Values from experiment

Er5Rh2In4 (Pbam, powder, 295 K) | experimental | unit cell a = 17.978 Å, b = 7.926 Å, c = 3.565 Å
Ba0.25Sr1.75ZnWO6 (I4/m) | experimental | unit cell a = 5.61 Å, c = 7.951 Å
Y1.54Eu0.4Zr0.06O3 (Ia-3, doped, cubic bixbyite) | experimental | unit cell a = 10.64 Å
Zr2CuSb3 (P-4m2, powder) | experimental | unit cell c = 8.697 Å
PH3O4 (P212121, 295 K) | experimental | unit cell a = 4.579 Å, b = 8.403 Å, c = 14.221 Å, 8.55 Å³ per atom
NiH10C6S4 (P4/n, 293 K) | experimental | unit cell a = 12.944 Å, c = 6.173 Å, 12.31 Å³ per atom
Sr2FeMoO6 (I4/mmm) | experimental | unit cell a = 5.573 Å, c = 7.908 Å, 12.28 Å³ per atom
Fe2P2S6 (C2/m) | experimental | unit cell a = 5.934 Å, b = 10.294 Å, c = 6.709 Å
URh2Si2 (I4/mmm) | experimental | unit cell a = 4.009 Å
C12H14CuN4O5 (C2, 293 K) | experimental | unit cell 9.43 Å³ per atom
Mn2VGa (Fm-3m, polycrystal) | experimental | unit cell a = 5.905 Å
CeAl8SiAu4 (P4/mmm) | experimental | unit cell a = 4.258 Å, c = 14.211 Å
CuC2O8N8H12 (C2/c, 293 K) | experimental | unit cell 9.35 Å³ per atom
MnH16C6N12Cl6 (P21/m, 293 K) | experimental | unit cell 11.00 Å³ per atom
Sn0.872In0.064Pd3.064 (Pm-3m) | experimental | unit cell a = 3.982 Å
MoP2 (Cmc21, powder) | experimental | unit cell a = 3.145 Å, b = 11.184 Å, c = 4.984 Å
MnAs2S4N4F24 (P21/c) | experimental | unit cell 15.49 Å³ per atom
Hg (P21/c) | experimental | unit cell 45.13 Å³ per atom
Zn10.29Co2.66 (I-43m, 293 K) | experimental | unit cell a = 8.911 Å
CeNi9Ge4 (I4/mcm, powder, tetragonal) | experimental | unit cell a = 7.97 Å, c = 11.784 Å
Ag2CO3 (P21/m) | experimental | unit cell a = 4.852 Å, b = 9.553 Å, c = 3.255 Å
PrZnSbO (P4/nmm, powder, 293 K) | experimental | unit cell a = 4.188 Å
Gd2CuTe2(SO7)2 (P-1, 100 K) | experimental | unit cell a = 5.189 Å, b = 7.878 Å, c = 8.152 Å
Gd2Si2O7 (P-1) | experimental | unit cell 12.29 Å³ per atom
Rb6Ta4S25 (C2/c, 200 K) | experimental | unit cell 26.71 Å³ per atom
Zn2TeBr2O3 (Pccn, 293 K) | experimental | unit cell a = 10.545 Å, b = 16.093 Å, c = 7.724 Å, 20.48 Å³ per atom
Pr3ReO8 (P21/c) | experimental | unit cell 13.35 Å³ per atom
SrNbO3 (Pnma, powder, orthorhombic perovskite) | experimental | unit cell c = 8.068 Å
Ce3TiSb5 (P63/mcm, 295 K) | experimental | unit cell a = 9.425 Å
C10H10O2S2 (C2/c, 153 K) | experimental | unit cell a = 22.175 Å, b = 5.392 Å, c = 9.083 Å
AsH6C6BrO3 (P21/c, 200 K) | experimental | unit cell 11.80 Å³ per atom
Ba3MnSb2O9 (C2/c, 6-layer polytype, powder, 20 K) | experimental | unit cell a = 5.884 Å, b = 10.186 Å, c = 14.552 Å